C₈H₂₂N₂OBi₂I₈
Band gap: 1.91 eV

Bi0.3Sb1.7Te3
Band gap: 0.2 eV

Bi₃SbO₇
Band gap: 2.71 eV

BiOBr0.375I0.625
Band gap: 1.76 eV

Bi₂Pd
Band gap: 0 eV

BiNiO₃
Band gap: 1.1 eV